Ba3In2O5Cu2S1.5Se0.5 is known to have a bandgap of approximately 1.65 eV. For CsInTe2, $E_g$ = 2.16 eV. The valence and conduction bands of cesium sodium indium chloride (Cs2NaInCl6) are separated by 4.9 eV. What is the bandgap of Ce2RhIn8? It has none, as it is a metal.